Values from experiment

C7H4O (P21/c, 260 K) | experimental | unit cell 9.9 Å³ per atom